The conduction band of Cs2SnBr4.25Cl1.75 lies 3.33 eV above its valence band. The band gap of copper monobromide (CuBr) is about 2.99 eV. Thallous bromide is a semiconductor with a band gap of 2.68 eV. With a band gap of 2.94 eV, RbPb2Br4I is a semiconductor. The valence and conduction bands of CuTe2Br are separated by 1.2 eV. The band gap of CsPbBr1.5Cl1.5 is 2.72 eV.